$E_g$(PbO (tetragonal)) = 1.9 eV.

$E_g$(SmInO3) = 4.12 eV.

It takes about 1.36 eV to lift an electron across the band gap of CsTe2O6.

The accepted value for the band gap of barium monoxide (BaO) is around 4.0 eV.

ThSeO and Bi2O2NCN have band gaps of 1.65 and 1.8 eV, respectively.

The band gap of Sr2CoGe2S6O is 2.77 eV.

For Zn0.51Ga0.49N0.49O0.51, $E_g$ = 2.65 eV.

For Bi2W2O9, the band gap is about 3.0 eV.

YFO possesses a band gap of about 2.6 eV.